Reported measurements

## TaTlS3 (Pnma)
Experimental results
unit cell: a = 9.228 Å, b = 3.503 Å, c = 14.209 Å, 22.97 Å³ per atom